compound	unit cell (experimental)
Na2HfH6O6 (R-3)	a = 6.001 Å, c = 14.205 Å, 9.84 Å³ per atom
HgO (P3121)	a = 3.577 Å, c = 8.681 Å
K4NiO2N18H4 (P-1)	13.71 Å³ per atom
SrPdSn (Pnma, powder)	a = 7.587 Å, b = 4.712 Å, c = 8.166 Å
Ti0.893Cr0.107C0.95 (Fm-3m)	a = 4.304 Å
Pr2Ir2O7 (Fd-3m, powder, cubic pyrochlore, 300 K)	a = 10.42 Å
Na2BiAu (Cmcm)	b = 7.7 Å
Sr3Ti2O7 (I4/mmm)	a = 3.899 Å, c = 20.4 Å, 12.92 Å³ per atom
CH2O2N6 (P-1, 293 K)	11.54 Å³ per atom
BaSi(AgS2)2 (I-42m, powder)	a = 6.751 Å, c = 7.996 Å
Pr2NiMnO6 (P21/c, ceramic, monoclinic double perovskite, P21/n setting)	b = 5.5 Å, c = 7.7 Å
Cd0.9Cu0.1S (P63mc, film)	a = 4.122 Å, c = 6.705 Å
Fe0.17ZrSe2 (P-3m1, doped, 1T (CdI2 type), Fe intercalated, 300 K)	a = 3.766 Å, c = 6.124 Å
Sb4Cl2O5 (P21/c, 293 K)	a = 6.244 Å, b = 5.114 Å, c = 13.55 Å
Tm2SO2 (P-3m1)	a = 3.743 Å, c = 6.523 Å, 15.83 Å³ per atom
Tm4Mn4Sn7 (I4/mmm)	a = 14.88 Å, c = 5.837 Å, 21.54 Å³ per atom